composition	Poisson's ratio (experimental)
Tm (P63/mmc, polycrystal, 295 K)	0.213
GaAs (F-43m)	0.244
TiN0.96 (Fm-3m, 94% dense)	0.207
AgCl (Fm-3m)	0.414
Ru (P63/mmc)	0.245
AlNi (Pm-3m, polycrystal, 295 K)	0.313
CuCdInSe3 (F-43m, 295 K)	0.36
GeTe (R3m, ceramic, rhombohedral, 300 K)	0.25
ZrB2 (P6/mmm, 300 K)	0.135
Ti3SiC2 (P63/mmc)	0.192
Mg3Al2Si3O12 (Ia-3d, 295 K)	0.274
CsBr (Pm-3m)	0.27
Yb (Fm-3m, polycrystal, 295 K)	0.207
Cu3Sn (Pmmn)	0.32
Ti4AlN3 (P63/mmc, polycrystal, 295 K)	0.22
TiC0.91 (Fm-3m)	0.17